{"formula": "CsO2 (I4/mmm, powder): Temperature at which the O2 dumbbells order along c (disordered cubic Fm-3m to tetragonal I4/mmm) on cooling oxygen-deficient CsO1.87, with 6.5% of the oxygen removed; stoichiometric CsO2 is already tetragonal at 300 K", "source": "experimental", "value [K]": 243}
{"formula": "VSe2 (P-3m1, film, 16.9 nm): Ferromagnetic Curie temperature of a 16.9 nm flake of VSe2 after conversion from the octahedral (1T) to the trigonal prismatic (2H) phase; the 1T phase is paramagnetic at room temperature", "source": "experimental", "value [K]": 418.5}
{"formula": "VTe2 (P-3m1): Temperature of the resistivity anomaly at the charge-density-wave ordering (trigonal 1T to monoclinic 1T'') with 10% of V replaced by Ti; around 300 K, lowered from about 475 K in undoped VTe2", "source": "experimental", "value [K]": 300}
{"formula": "LaCrO3 (Pm-3m, powder): Néel temperature of G-type antiferromagnetic order (spins along the hexagonal c axis) in the rhombohedral R-3c phase of LaCrO3, stabilised by a pressure of 6.59 GPa", "source": "experimental", "value [K]": 375}
{"formula": "MnNi (Pm-3m, polycrystal): Temperature at which cubic B2 NiMn starts to transform martensitically to tetragonal L10 on cooling, with 1 at.% excess Mn in place of Ni (Ni49Mn51). This is 30 K below the 970 K of stoichiometric Ni50Mn50, while the transformation finishes at 930 K against 920 K. The site of the excess Mn was not determined", "source": "experimental", "value [K]": 940}
{"formula": "Ca3MnCoO6 (R-3c, polycrystal): Néel temperature of long-range antiferromagnetic order in Ca3NiMnO6, the end member with all Co of Ca3CoMnO6 replaced by Ni (x = 1)", "source": "experimental", "value [K]": 17}
{"formula": "SrTiO3 (Pm-3m, film, 160 nm): Approximate ferroelectric ordering temperature (peak of the out-of-plane dielectric constant) at which SrTiO3, held at -0.95% biaxial (001) strain, goes on cooling from paraelectric to a tetragonal phase polar along [001]. The polar phase's space group was not determined, and unstrained SrTiO3 does not order", "source": "experimental", "value [K]": 140}
{"formula": "LaCoO3 (R-3c, polycrystal): Ferromagnetic transition temperature with 70% of the Co replaced by Ni (no transition was seen at 0%, 90% or 100% Ni)", "source": "experimental", "value [K]": 25}
{"formula": "InCuS2 (I-42d): Order-disorder temperature of bulk CuInS2: on heating above it, the chalcopyrite order of Cu and In gives way to the cation-disordered zincblende (sphalerite) structure, which lasts up to 1318 K", "source": "experimental", "value [K]": 1253}
{"formula": "V2O3 (R-3c, film, 40 nm, (0001) face): Metal-insulator transition temperature (metallic above, insulating below) of a 40 nm (0001) V2O3 film on sapphire; bulk is about 165 K, and an island-like 8 nm film showed no transition down to 77 K", "source": "experimental", "value [K]": 185}
{"formula": "Mn2P (P-62m): Néel temperature of Mn2P, below which the paramagnet orders antiferromagnetically (seen in resistivity, susceptibility and specific heat)", "source": "experimental", "value [K]": 103}
{"formula": "CrCuSe2 (R3m, polycrystal): Temperature of the rounded susceptibility maximum (short-range antiferromagnetic order) in CuCrSe2 with no S; replacing all Se by S gives long-range antiferromagnetic order at 40 K", "source": "experimental", "value [K]": 55}
{"formula": "FePd3 (Pm-3m): Approximate drop in the ferromagnetic Curie temperature when Pd3Fe goes from L12 order (Pm-3m) to the chemically disordered fcc phase (A1, Fm-3m); positive means the disordered phase is lower", "source": "experimental", "value [K]": 15}
{"formula": "Sr(FeAs)2 (I4/mmm): Approximate antiferromagnetic (spin-density-wave) ordering temperature, coinciding with the tetragonal-to-orthorhombic transition on cooling, at ambient pressure in SrFe2As2 with 67% of the Sr replaced by Ca", "source": "experimental", "value [K]": 200}
{"formula": "Cr (Im-3m): Spin-flip temperature, from transverse (above) to longitudinal (below) polarization of the incommensurate antiferromagnetic spin-density wave, in bcc Cr with 0.7 at.% of the Cr replaced by Mn", "source": "experimental", "value [K]": 85}
{"formula": "Fe5Si3 (P63/mcm, polycrystal): Ferromagnetic Curie temperature of Fe5Si3 with 30% of its Fe replaced by Mn (367 K without Mn)", "source": "experimental", "value [K]": 252}
{"formula": "Zr2Co (I4/mcm, polycrystal): Bulk superconducting transition temperature of unsubstituted Zr2Co, the x = 0 reference of the Zr2Co1-xNix series", "source": "experimental", "value [K]": 5.9}
{"formula": "NaCN (Pmmn, powder): Ferroelastic ordering temperature of the CN axes (cubic to Immm, above the Pmmn ground state) with 8% of the Na in NaCN replaced by K (288 K in pure NaCN)", "source": "experimental", "value [K]": 211}
{"formula": "NiCO3 (R-3c, powder): Neel temperature, below which paramagnetic NiCO3 orders as a canted antiferromagnet (weak ferromagnet)", "source": "experimental", "value [K]": 24}
{"formula": "InAs (F-43m, film): Ferromagnetic Curie temperature with 5% of In replaced by Fe and electron doping by Be (the same film without Be is paramagnetic)", "source": "experimental", "value [K]": 15}
{"formula": "SrTiO3 (Pm-3m, powder): Cubic-to-tetragonal (I4/mcm) antiferrodistortive ordering temperature with 2% of the Sr replaced by Ca, up from 105 K in undoped SrTiO3", "source": "experimental", "value [K]": 170}
{"formula": "TiAu (Pm-3m): Martensite start temperature Ms of equiatomic TiAu: the CsCl-type (B2) phase begins to transform to the orthorhombic Pmma (B19) phase on cooling", "source": "experimental", "value [K]": 880}
{"formula": "NiS2 (Pa-3, powder): Antiferromagnetic ordering (Neel) temperature, approximate, of NiS2 with 20% of the Ni replaced by Co; raised from 39.7 K in undoped NiS2", "source": "experimental", "value [K]": 150}
{"formula": "Al(FeB)2 (Cmmm): Antiferromagnetic Neel temperature with Mn on 74% of the Fe sites", "source": "experimental", "value [K]": 350}
{"formula": "Ni (Fm-3m, polycrystal): Ferromagnetic Curie temperature of disordered fcc Ni with 41.3 at.% of the Ni replaced by Pt", "source": "experimental", "value [K]": 161}
{"formula": "GeTe (R3m): Approximate temperature of the weakly first-order transition from ferroelectric rhombohedral (R3m) GeTe to the paraelectric cubic rocksalt phase on heating at ambient pressure", "source": "experimental", "value [K]": 630}
{"formula": "Nb2CS (P63/mmc): Superconducting transition temperature of carbon-deficient Nb2SC0.9 (10% of the C sites vacant); the temperature itself, not a shift", "source": "experimental", "value [K]": 5}
{"formula": "Zr(MnSn)6 (P6/mmm, powder): Néel temperature (collinear antiferromagnetic order) of ZrMn6Sn5.5In0.5, with In in place of 8.3% of the Sn; 580 K without In", "source": "experimental", "value [K]": 546}
{"formula": "LaVO3 (Pnma, film, 4 nm): Temperature below which ultrathin epitaxial LaVO3 layers, as thin as about 4 nm and stacked in multilayer samples (so not bare-surfaced), undergo the structural transition associated with orbital ordering; approximate, inferred from the 700 cm-1 Raman mode", "source": "experimental", "value [K]": 130}
{"formula": "Ni3TeO6 (R3): Néel temperature in zero field, below which the paramagnet orders as a collinear antiferromagnet (ferromagnetic ab planes stacked antiferromagnetically along c, cell doubled along c, moments along c)", "source": "experimental", "value [K]": 52.2}
{"formula": "CeB6 (Pm-3m): Temperature below which antiferromagnetic dipole order (phase III) sets in for Ce0.75La0.25B6, with 25% of Ce replaced by La; it is 2.3 K in undoped CeB6", "source": "experimental", "value [K]": 1.2}
{"formula": "BaFeF4 (Cmc21, powder): Néel temperature: three-dimensional antiferromagnetic order sets in on cooling below about this temperature, taken from the peak of a hump in magnetization versus temperature (slightly Fe-deficient powder)", "source": "experimental", "value [K]": 56}